In the laboratory, Lu6WO12 (R-3, powder) shows a unit cell of a = 9.618 Å, c = 9.145 Å.
In the laboratory, K2PdP2 (Cmcm) shows a unit cell of c = 5.9 Å.
In the laboratory, RbBF4 (Pnma) shows a unit cell of a = 9.07 Å, b = 5.6 Å, c = 7.23 Å, 15.30 Å³ per atom.
In the laboratory, Nb2FeO6 (Pbcn) shows a unit cell of a = 14.245 Å, b = 5.728 Å, c = 5.042 Å, 11.43 Å³ per atom.
In the laboratory, YCo3B2 (P6/mmm) shows a unit cell of a = 5.021 Å, c = 3.025 Å, 11.01 Å³ per atom.
According to lab measurements, VS2 (P-3m1, nanostructure) has a unit cell of c = 5.77 Å.
In the laboratory, Cs2UPd3S6 (Fmmm, 100 K) shows a unit cell of a = 9.787 Å, b = 15.008 Å, c = 16.977 Å, 25.98 Å³ per atom.
According to lab measurements, SrCo2As2 (I4/mmm, ThCr2Si2-type body-centred tetragonal) has a unit cell of a = 3.947 Å, c = 11.773 Å.
According to lab measurements, Yb3Al5O12 (Ia-3d, 293 K) has a unit cell of a = 11.928 Å, 10.61 Å³ per atom.
In the laboratory, K2FeCu3S4 (I4/mmm, tetragonal ThCr2Si2 type) shows a unit cell of a = 3.868 Å, c = 13.079 Å.
According to lab measurements, Sc2FeIr5B2 (P4/mbm) has a unit cell of c = 3.028 Å.
In the laboratory, TbCuB5O10 (Iba2) shows a unit cell of a = 6.294 Å, b = 8.406 Å, c = 12.733 Å, 9.91 Å³ per atom.
In the laboratory, H4CN2O (P-421m, 293 K) shows a unit cell of a = 5.645 Å, c = 4.704 Å, 9.37 Å³ per atom.
According to lab measurements, Y6Fe23 (Fm-3m) has a unit cell of a = 12.12 Å, 15.35 Å³ per atom.
In the laboratory, C29H21N3O (P-1, 150 K) shows a unit cell of 9.72 Å³ per atom.
In the laboratory, Zn4B6SO12 (I-43m, 20 K) shows a unit cell of a = 7.635 Å, 9.67 Å³ per atom.
According to lab measurements, KNaV2O6 (C2/c) has a unit cell of a = 10.568 Å, b = 10.082 Å, c = 5.81 Å.
In the laboratory, Na8Ga5.06Si40.94 (Pm-3n, type-I clathrate, 300 K) shows a unit cell of a = 10.309 Å.
According to lab measurements, GaN (P63mc, wurtzite) has a unit cell of a = 3.19 Å, c = 5.185 Å.
According to lab measurements, Ag2HC5O4 (P21/c, 296 K) has a unit cell of 11.96 Å³ per atom.
According to lab measurements, NiBr2 (R-3m, monolayer, single layer, hexagonal, 6 K) has a unit cell of a = 3.8 Å.
According to lab measurements, CoH16C4N2Cl4 (P21/c, 343 K) has a unit cell of 12.14 Å³ per atom.
In the laboratory, CeMn2Ge2 (I4/mmm, powder, ThCr2Si2-type tetragonal, 4 K) shows a unit cell of a = 4.117 Å, c = 10.872 Å.
According to lab measurements, VC0.876 (Fm-3m) has a unit cell of a = 4.165 Å.
In the laboratory, SrHfF6 (P21/c, 293 K) shows a unit cell of 15.94 Å³ per atom.
In the laboratory, NbS2 (R3m, 3-layer polytype, powder) shows a unit cell of c = 17.88 Å.
In the laboratory, C5H8ON6 (P-1, 98 K) shows a unit cell of 8.69 Å³ per atom.
According to lab measurements, C7H7NO5S (P-1, 130 K) has a unit cell of 10.45 Å³ per atom.
According to lab measurements, PbS0.55Se0.45 (Fm-3m) has a unit cell of a = 6.021 Å.
In the laboratory, KLiMn2Si4O12 (C2/m) shows a unit cell of 11.74 Å³ per atom.
In the laboratory, AuNi2Sn4 (R-3m) shows a unit cell of a = 4.226 Å.
In the laboratory, CdTeMoO6 (P-421m) shows a unit cell of a = 5.284 Å, c = 9.059 Å, 14.05 Å³ per atom.